Ba2ScTaO6 is a wide-gap material. Its band gap is 4.66 eV.

For BiFeWO6, the band gap is 2.35 eV.

Sr2CdGe2OS6 is characterized by a band gap of 3.13 eV.

It takes about 2.85 eV to lift an electron across the band gap of Ag2Mo3Te3O16.

With a band gap of about 3.64 eV, Lu0.5Dy0.5VO4 is a wide-gap material.

Eu2CuO4 has a band gap of about 1.7 eV.

The valence and conduction bands of BaTeO3 (P21/m) are separated by 3.7 eV.

The valence and conduction bands of LaCuOTe are separated by approximately 2.31 eV.

The band gap is 3.25 eV in CeNbO4, against 3.17 eV in CuAl0.75Ga0.25O2.